Bi12SnO20 is known to have a band gap of 2.86 eV.

Cu2PHO5 is a wide-gap material with a band gap of approximately 3.2 eV.

The accepted value for the band gap of manganese orthotellurate is around 2.6 eV.

It takes 3.5 eV to lift an electron across the band gap of neodymium stannate (Nd2Sn2O7).

Ba3Sc2Cu2S2O5 and lanthanum orthotellurate have band gaps of 3.27 and 4.3 eV, respectively.

The accepted value for the band gap of LaOCuSe is 2.8 eV.

Ge(SeO3)2's band gap is 5.27 eV.

The band gap in SbTaO4 amounts to around 3.7 eV.

KTiNbO5's band gap is 3.6 eV.